How wide is the band gap in Ga0.999Eu0.001N? It's around 3.39 eV. How wide is the band gap in Li₅GaSe₄? It's around 3.2 eV. Ho₃GaS₆ is a wide-gap material with a band gap of 3.03 eV. In₃GaAs₄ is a semiconductor whose band gap is about 0.57 eV. LiGaS₂ and Ga₂O₃ (β) have band gaps of 4.15 and 4.85 eV, respectively.